The forbidden gap is 3.5 eV for Sr2Co(BO3)2, 0 eV for FeCo, 2.5 eV for CoCr2O4 and 0 eV for CoB.